Band-gap energy
- Cd(InTe₂)₂: 1.15 eV
- Cd₄HgTe₅: 1.05 eV